Nd3WO6Cl3 (E_g = 3.66 eV) is a wide-gap material. For SbNbO4, the bandgap is 3.1 eV. KTa0.5Nb0.5O3 is a wide-gap material with a bandgap of 3.6 eV. Niobium mononitride (NbN) is metallic, so its bandgap is 0 eV. FeNb4Se8 is a metallic conductor, and has no bandgap. Lanthanum orthoniobate (LaNbO4) is a wide-gap material with a bandgap of approximately 4.35 eV.